Laboratory data

ZnFe2O4 (Fd-3m, from magnetic susceptibility and heat capacity, on single crystals) was studied experimentally, and its Néel temperature equals 9.9 K. As measured, GdCuSn (P63mc) is found to have a Néel temperature of 24 K. MnSe2 (Pa-3, by magnetic susceptibility) was studied experimentally, and its Néel temperature equals 47.4 K. As measured, CuF2(H2O)2(C4H4N2) (P21/c, by neutron diffraction, on a deuterated crystal) is found to have a Néel temperature of 2.51 K. As measured, DySiIr (Pnma, by magnetic measurements, on a polycrystal) is found to have a Néel temperature of 7 K. TbAs (Fm-3m, by neutron diffraction) was studied experimentally, and its Néel temperature equals 12 K. As measured, Np3S5 (Pnma, by magnetic susceptibility, on crushed single crystals) is found to have a Néel temperature of 35 K. PrVO3 (Pnma, roughly, of the V moments, on a bulk sample, for V) was studied experimentally, and its Néel temperature equals 130 K.